With a band gap of 5.25 eV, Ba3Si6O12N2 is an insulator.

Calcium pyrovanadate (Ca2V2O7) is known to have a band gap of around 2.67 eV.

Strontium orthovanadate (Sr3V2O8)'s band gap is approximately 3.75 eV.

For C4H4N6O5, Eg = 2.45 eV.

What is the band gap of praseodymium orthovanadate (PrVO4)? It is 3.06 eV.

Consider strontium chromate(VI) (SrCrO4), which has a band gap of 2.44 eV.

Lanthanum manganite's band gap is 1.1 eV.

The band gap of YVO3 is approximately 1.7 eV.

Copper(II) orthovanadate has a 2.0 eV band gap.

Zinc silicate (Zn2SiO4) (Eg = 5.4 eV) is an insulator.